Eg(ZnSc2S2.8Se1.2) = 1.83 eV.

WS₂ (Eg = 1.35 eV) is a semiconductor.